In3As1.989P1.011's band gap is approximately 0.7 eV. Cu3AsS3 is a semiconductor. Its band gap is approximately 1.0 eV. K3Sm(AsS4)2 is known to have a band gap of 2.2 eV. For iron arsenide (FeAs), the band gap is zero. Tl3AsS4 (E_g = 1.8 eV) is a semiconductor. E_g(Hg3AsSe4I) = 2.13 eV.